The band gap is 1.7 eV for Tl2GeSe3, 0.6 eV for gold monoselenide, 2.09 eV for Ga0.6In1.4Se3, 0 eV for Nb3Se4, 1.0 eV for NaZrCuSe3 and 1.15 eV for Ga2Se0.3Te2.7.